Table 4. Band gap of some solids
Material	Eg (eV)
BaZr0.5Sn0.5O3	4.2
SnBr₂	3.4
AgIn0.95Sn0.05O2	2.05
K₂Ag₂SnSe₄	1.8
Ge0.946Sn0.054	0.61
TlGaSnSe₄	1.95
Na₂SrSnS₄	3.12
Co₃Sn₂S₂	0
Pd₂SnU₂	0
SnS1.62Se0.38	1.79